| Crystal | Band gap (eV) |
|---|---|
| EuCuBi | 0 |
| Cu₂NiSnSe₄ | 1.1 |